NaHfCuSe3
Band gap: 1.3 eV

BaHf0.64Zr0.36S3
Band gap: 1.96 eV